Experimental results

By experiment, one obtains for BaSO4 (Pnma) a highest zone-centre phonon of 1170 cm⁻¹. Measurements on Sr3.5Fe(CN)3 (P63) yield a highest zone-centre phonon of 1590 cm⁻¹. By experiment, one obtains for InGaP2 (F-43m) a highest zone-centre phonon of 372 cm⁻¹. By experiment, one obtains for La2CuO4 (Cmce, 10 K) a highest zone-centre phonon of 684 cm⁻¹. Measurements on Li2Co(WO4)2 (P-1, powder) yield a highest zone-centre phonon of 910 cm⁻¹. By experiment, one obtains for Y2MnCoO6 (P21/c, polycrystal, 10 K) a highest zone-centre phonon of 634 cm⁻¹. Measurements on EuAsO4 (I41/amd, 1.5 K) yield a highest zone-centre phonon of 880 cm⁻¹. By experiment, one obtains for AlCuS2 (I-42d, 300 K) a highest zone-centre phonon of 446 cm⁻¹. By experiment, one obtains for TiFeBi0.8Nd0.2PbO6 (P4mm) a highest zone-centre phonon of 679 cm⁻¹. Measurements on Ga2O3 (R-3c, film, corundum) yield a highest zone-centre phonon of 687 cm⁻¹. Measurements on NiWO4 (P2/c, powder, wolframite, monoclinic) yield a highest zone-centre phonon of 891 cm⁻¹.